The gap of BaSbPt is 0 eV, as it is metallic.

Ba2AlSbS5 is a semiconductor with a gap of 2.57 eV.